Table 3. Band gap of some solids
Material	E_g (eV)
GaSe0.32Te0.68	1.77
UNiGa	0